Some typical values of the energy gap are 2.95 eV for silver aluminum oxide, 2.42 eV for CoTeO4, 3.22 eV for cobalt tantalate (CoTa2O6) and 1.35 eV for Cs2WO1.3Cl4.7.